Table 9. Band gap of some solids
Material	$E_g$ (eV)
CeErS3	1.3
CsPb2Cl5	4.27
calcium dichloride	10.5
ferric oxychloride (FeOCl)	1.9